PbSeO4 possesses a bandgap of 4.3 eV. The conduction band of PbO2 lies 1.7 eV above its valence band.